UCoGa5 is metallic, so its band gap is 0 eV.

Sr2CoGe2S6O is a semiconductor. Its band gap is 2.77 eV.

CoB is a metal, with no band gap.

CoTiO3 (E_g = 2.25 eV) is a semiconductor.